Table 3. Energy gap of some solids
Material	$E_g$ (eV)
HgIBr	2.7
HgSb₄S₈	1.68
Cd0.2595Hg0.7405Te	0.16
Lu0.5Ho0.5VO4	3.68
HoB₁₂	0
CsZnHoTe₃	2.12